How wide is the forbidden gap in YBa₂Cu₃O₆? It's 1.7 eV.

Another example is Gd₄Ti(SeO)₄, with a forbidden gap of 0.38 eV.